Bandgap
- Cu2GeS1.2Se1.8: 1.26 eV
- Li₂BaGeSe₄: 2.4 eV
- LaRu₃Si₂: 0 eV
- Be₃Al₂Si₆O₁₈: 8.9 eV
- Y₄Si₃S₁₂: 2.5 eV
- CeFe₉Si₄: 0 eV